SrBi2Ta2O9 is a wide-gap material. Its band gap is 4.0 eV. CoTa2O6 is characterized by a band gap of 3.22 eV.